Plutonium monocarbide has no band gap: it is a metal. Plutonium monosulfide is a narrow-gap material. Its band gap is 0.24 eV. What is the band gap of Pu₃S₄? It is 0.5 eV. What is the band gap of PuB₂C? It has none, as it is a metal. Plutonium (Pu) has no band gap: it is a metal. PuPt₂ has a band gap of 0 eV. It is a metal. Plutonium sesquicarbide has no band gap: it is a metal. For Pu₂TeO₂, the band gap is 0.65 eV. Al₂Pt is a metallic conductor, and has no band gap. CePt₄Ge₁₂ is a metal ($E_g$ = 0 eV).